Consider BeGeN₂, which has a band gap of 4.9 eV. The accepted value for the band gap of Gd₂SeO₂ is about 3.6 eV. GdPdBi's band gap is about 0.08 eV. Cu₃GdS₃ is characterized by a band gap of 1.62 eV. Ba₂GdSbO₆ has a band gap of 4.46 eV. Gd₂S₃ is a semiconductor whose band gap is 2.55 eV.